Energy gap
- gadolinium niobate (GdNbO4): 4.93 eV
- niobium(V) oxide: 3.4 eV